Energy gap
- UCuSn: 0 eV
- U3Sb4Co3: 0 eV
- UGe3: 0 eV
- UMn2: 0 eV